Band-gap energy
- lead(II) bromide: 4.23 eV
- PbS0.5Se0.5: 0.33 eV
- Pb3.0SBr1.2I2.8: 2.26 eV
- lead diiodide (PbI₂): 2.32 eV